VOCl
Band-gap energy: 2.0 eV

KClO4
Band-gap energy: 6.0 eV

Cs2NaInCl6
Band-gap energy: 4.9 eV

Hg3AsS4Cl
Band-gap energy: 2.41 eV

Sb4Cl2O5
Band-gap energy: 3.4 eV

Cs3Sb0.96Bi1.04Cl9
Band-gap energy: 2.83 eV

Cs2SnCl2.57Br3.43
Band-gap energy: 3.51 eV

CsCl
Band-gap energy: 8.3 eV

Bi4ClI3O4
Band-gap energy: 1.81 eV

Hg3S2Cl2
Band-gap energy: 2.56 eV